Table 2. Energy gap of some solids
Material	Eg (eV)
B₂LuOs	0
TiOsP	0
OsTa	0
OsP₄	0.4
OsNb	0
MnP	0